Zn4B6O12Se is known to have a band gap of 4.42 eV.

CuB2O4 (E_g = 4.0 eV) is a wide-gap material.